Another example is FeSi, with a band gap of approximately 0.06 eV.

For BiFeWO6, Eg = 2.35 eV.

The band gap in FeAsSe amounts to about 0.6 eV.

Eg(BaZr0.96Fe0.04O3) = 3.4 eV.